Experimental results

[measured] SrFeO3 (Pm-3m, film): Neel temperature (onset of helical antiferromagnetic order) under +0.5% tensile biaxial strain in the (001) plane, against 133 K quoted for the unstrained bulk: value = 117 K
[measured] Nb3Rh (Pm-3n): Superconducting transition temperature with Co in place of 10% of the Rh, down from 2.64 K in pure Nb3Rh: value = 1.9 K
[measured] Ti (Im-3m): Temperature of the structural transition of Ti from bcc (beta, stable above) to hcp (alpha, stable below), measured on cooling (uncertainty 6 K): value = 1152 K
[measured] MnAlGe (P4/nmm): Curie temperature of MnAlGe: ferromagnetic order (Mn moments parallel, easy axis c) sets in on cooling from the paramagnetic state: value = 503 K
[measured] MgB2 (P6/mmm, powder): Approximate rise of the superconducting transition temperature when 3% of Mg (nominal) is replaced by Zn, from 38.2 K in undoped MgB2 (positive = higher Tc): value = 0.2 K
[measured] Ni3(SnS)2 (R-3m): Approximate Curie temperature of the nearly suppressed ferromagnetism in Co2.4Ni0.6Sn2S2, with 80% of the Ni of Ni3Sn2S2 replaced by Co: value = 20 K
[measured] MnSi (P213): Helimagnetic ordering temperature under a hydrostatic pressure of 1.11 GPa (about 30 K at ambient pressure): value = 13.32 K
[measured] LiCrO2 (R-3m): Néel temperature, below which the Cr spins have long-range antiferromagnetic order with neighbours at 120 degrees in each triangular plane: value = 61.2 K